- Mg (P63/mmc): Decrease of the lattice constant a of hcp Mg per at.% of Al replacing Mg in solid solution (positive means that a shrinks); slope of an empirical linear relation, a = 2.807 A + slope x (100 - at.% Al): value (experimental) 4.0234 10^-3 A per at.% Al